formula, source, unit cell
MgVO3 (Cmmm), measured, "a = 5.291 Å, b = 10.018 Å, c = 5.239 Å, 13.88 Å³ per atom"
KAlF4 (P4/mbm), measured, "a = 5.042 Å, c = 6.156 Å, 13.04 Å³ per atom"
MgMnSiO4 (Pnma), measured, "a = 10.451 Å, b = 6.124 Å, c = 4.808 Å"
CuBH4ClO4 (P4/n), measured, "a = 6.171 Å, c = 5.587 Å, 9.67 Å³ per atom"
"C11H9N2O3S (P21/c, 123 K)", measured, 9.99 Å³ per atom
LiPd (P-6m2), measured, "a = 2.767 Å, c = 4.131 Å, 13.70 Å³ per atom"
"FeAsSe (P21/c, powder)", measured, "a = 5.959 Å, b = 5.875 Å, c = 5.998 Å"
HgS0.508Se0.492 (F-43m), measured, a = 5.963 Å
Dy4CrGa12 (Im-3m), measured, a = 8.572 Å
"Li2Fe(SO4)2 (P21/c, powder)", measured, "a = 4.989 Å, b = 8.206 Å, c = 8.829 Å"
"Ba(BiO3)2 (P-31m, powder)", measured, "a = 5.575 Å, c = 5.738 Å"
TbB4 (P4/mbm), measured, "a = 7.12 Å, c = 4.042 Å"
CuGeO3 (Pmma), measured, "a = 8.475 Å, b = 2.943 Å, c = 4.802 Å"
"C6H6Cl2FeO7 (C2/c, 293 K)", measured, 11.12 Å³ per atom
"C2HO2N (P21/c, 293 K)", measured, 10.12 Å³ per atom
C13H10N4O5 (C2), measured, "a = 20.95 Å, b = 4.712 Å, c = 6.715 Å"